Ni₃CuN is a metal, with no band gap.

Ba₃In₂Cu₂Se₂O₅'s band gap is 1.32 eV.